Reported measurements

[lab-measured] AlFe3 (Fm-3m): Rise of the D03-to-B2 order-disorder transition temperature of Fe3Al per at.% of added Ti, approximate and about linear in Ti content (positive means Ti stabilises D03 order): value = 60 K per at.% Ti